Experimental results

- KCd4As3 (R-3m): unit cell (measured) c = 36.07 Å